Laboratory data

| compound | value [A per unit Al fraction x], lab-measured |
|---|---|
| Al2O3 (C2/m, powder): Slope db/dx of the lattice constant b of monoclinic (AlxGa1-x)2O3 with the Al cation fraction x, from a linear fit on the Ga-rich side; negative means b shrinks as Al replaces Ga, and so grows as Ga replaces Al | -0.13 |